Band-gap energy
- Ge38Sb8I8: 1.16 eV
- MgTi(NiSb)2: 0.22 eV
- Gd2FeSbO7: 2.15 eV
- Cu2.95SbSe4: 0.29 eV